Energy gap
- CrAg(PS3)2: 1.32 eV
- Ag2S (monoclinic): 1.0 eV
- P2Pd3S8: 2.12 eV
- Li6PS5I: 3.91 eV
- Zn0.1Cd0.9Te0.1S0.9: 2.16 eV
- La3AsS5Br2: 2.83 eV